Researchers measured LiCoPO4 (Pnma, for Li) and found that its electrode voltage is 4.8 V.